La4Ti3O12 has a wider band gap (3.9 eV) than BaLa2Ti3O10 (3.33 eV).